Table 7. Bandgap of some solids
Material	E_g (eV)
HgTlS₂	1.28
HgCr₂S₄	1.4
Tl₂Hg₃Te₄	0.9
HgGa₂Se₄	1.95